| Crystal | E_g (eV) |
|---|---|
| BaAlBO3F2 | 7.52 |
| CH6BF4N3 | 6.42 |
| magnesium fluoride (MgF2) | 12.2 |
| potassium silicofluoride | 9.6 |